Band gap
- Ga1.8In0.2O3: 4.36 eV
- Pb3Nb2O8: 2.72 eV
- barium dititanate (BaTi2O5): 3.4 eV
- indium(III) borate: 5.3 eV
- lanthanum aluminum oxide (LaAlO3): 5.6 eV
- Li2Nd2Ti3O10: 3.65 eV
- rubidium lanthanum tantalate (RbLaTa2O7): 3.88 eV
- NiOOH: 1.75 eV
- LaBiFe2O6: 2.17 eV
- SnI2(O3F)2: 4.08 eV